Values from experiment

compound	unit cell (experimental)
Na3SbS3 (P213, 123 K)	a = 8.642 Å
MnCo1.8Ir0.2Si (Fm-3m)	a = 5.704 Å
Sm3GaN (Pm-3m, powder)	a = 4.846 Å
GaAsO4 (C2221, powder)	a = 7.059 Å, b = 7.089 Å, c = 7.098 Å
LiYMo3O8 (P3m1, powder, hexagonal layered Mo3O8 type)	a = 5.781 Å, c = 5.153 Å
AlTlF4 (C2/c, powder)	b = 5.074 Å
Bi2Rh3S2 (C2/m, parkerite-type monoclinic, room-temperature phase, 293 K)	a = 11.291 Å, b = 8.378 Å, c = 7.942 Å
InBrO (Pmmn)	a = 3.611 Å